## Ca2FeMoO6 (P21/c, by SQUID magnetometry, on a polycrystal)
Measured results
Curie temperature: 375 K

## Gd3Ni2 (C2/m, of the Gd moments, by magnetisation, on a polycrystal, for Gd)
Measured results
Curie temperature: 147 K

## GdNi (Cmcm, of the Gd moments, by magnetisation measurements, on a polycrystal, for Gd)
Measured results
Curie temperature: 69 K

## Yb2Sn2O7 (Fd-3m, roughly, by specific heat, on a polycrystal)
Measured results
Curie temperature: 0.15 K